| Material | Band gap (eV) |
|---|---|
| Li2IrO3 | 0.34 |
| Bi4O7 | 1.82 |